Reported measurements

compound & method & unit cell \\
\hline
YbCd2Sb2 (P-3m1) & experiment & c = 7.566 Å \\
KIO4 (I41/a) & experiment & a = 5.76 Å, c = 12.65 Å, 17.49 Å³ per atom \\
TaFe(PbO3)2 (R3m, 300 K) & experiment & a = 5.663 Å, c = 6.944 Å \\
PuB8O17 (Cc, 100 K) & experiment & 11.35 Å³ per atom \\
Na3C3N3O3 (R-3c) & experiment & a = 11.746 Å, c = 6.529 Å \\
Sr2Sb2Se3O2 (P21/c, powder, 295 K) & experiment & a = 9.424 Å, b = 4.057 Å, c = 13.341 Å \\
C3H5O4N9 (P21/m, 296 K) & experiment & 9.85 Å³ per atom \\
Gd0.9Bi0.1FeO3 (Pnma) & experiment & b = 7.673 Å \\
EuCo0.6Ni1.4P2 (I4/mmm) & experiment & a = 3.929 Å, c = 9.498 Å \\
Ca2As3Pb3ClO12 (P63/m) & experiment & a = 10.14 Å, c = 7.185 Å, 15.23 Å³ per atom \\
Li6.25PS4O1.25Cl0.75 (F-43m, cubic argyrodite) & experiment & a = 9.84 Å \\
KSbF4 (Pmmn) & experiment & a = 11.57 Å, b = 16.3 Å, c = 4.546 Å, 17.86 Å³ per atom \\
CdIn2S4 (Fd-3m) & experiment & a = 10.797 Å \\
Ag2Cu2O3 (I41/amd, powder) & experiment & a = 5.886 Å, c = 10.687 Å \\
PrC6N9 (Cmcm) & experiment & a = 7.904 Å, b = 11.462 Å, c = 10.167 Å, 14.39 Å³ per atom \\
FeF2 (P42/mnm) & experiment & a = 4.697 Å, c = 3.309 Å, 12.17 Å³ per atom \\